KInSnS4 exhibits a gap of about 2.3 eV.

It takes approximately 2.21 eV to lift an electron across the gap of K3Ta2AsS11.

K2EuGeSe5's gap is about 1.84 eV.

Take the gap of dipotassium tetrabromopalladate (K2PdBr4) to be around 1.82 eV.